Take the band gap of Ca2CdTeO6 to be around 3.9 eV. Take the band gap of ferrous orthotitanate to be around 2.12 eV.